Experiments find that Ba5Cr5O14 (P-3m1, 5-layer polytype, powder, for Cr, 5 K) has an ordered moment of 0.9 μB. Experiments find that Sr2YOsO6 (P21/c, by neutron diffraction, for Os) has an ordered moment of 1.91 μB. Experiments find that EuMn2P2 (P-3m1, for Eu) has an ordered moment of 7 μB. Experiment gives Co3Sn1.56In0.44S2 (R-3m, rhombohedral shandite, for Co, 10 K) an ordered moment of 0.15 μB. Experiment gives Li2MnO3 (C2/m, for Mn, 10 K) an ordered moment of 2.296 μB. Experiment gives MnBi (P63/mmc, powder, for Mn, 10 K) an ordered moment of 4.18 μB. Experiment gives Sr4Fe4O11 (Cmmm, the largest, as the other Fe site stays paramagnetic, for Fe) an ordered moment of 3.55 μB. Experiment gives CaMn2Bi2 (P-3m1, trigonal CaAl2Si2-type, for Mn) an ordered moment of 3.85 μB. Experiments find that CrNiAs (P-62m, powder, for Cr) has an ordered moment of 1.25 μB. Experiments find that UTeP (I4/mmm, at liquid helium temperature, by neutron diffraction, for U) has an ordered moment of 1.44 μB. Experiment gives Fe2.87GeTe2 (P63/mmc, for Fe, 2 K) an ordered moment of 1.27 μB. Experiments find that CuO (C2/c, monoclinic tenorite, AF1 collinear AFM phase, for Cu) has an ordered moment of 0.68 μB.